The valence and conduction bands of Rb3Ta2AsS11 are separated by 2.21 eV.

SbAs is a metal, with no forbidden gap.

B12As2 has a 3.47 eV forbidden gap.

The valence and conduction bands of Cu3AsSe4 (I-42m) are separated by 0.88 eV.

Another example is As0.72P0.28, with a forbidden gap of 0.17 eV.

AsPd2 has no forbidden gap: it is a metal.

Tl2Sn(AsSe3)2 (Eg = 1.08 eV) is a semiconductor.

What is the forbidden gap of Ga0.832In0.168As0.134Sb0.866? It is 0.56 eV.

As0.7P0.3 exhibits a forbidden gap of approximately 0.28 eV.

For GaP0.8As0.2, the forbidden gap is 2.2 eV.